Take the band gap of KPAuSe3 to be approximately 1.93 eV.

LuAu is a metallic conductor, and has no band gap.